Cr3B4 is metallic, so its band gap is 0 eV. B12Sc is a metallic conductor, and has no band gap. Ga0.995B0.005Se is a semiconductor. Its band gap is about 1.96 eV. BN (hexagonal) possesses a band gap of 5.96 eV. NH4Zn2BO3Cl2 has a 6.53 eV band gap. Another example is KB3P2S10, with a band gap of approximately 3.49 eV.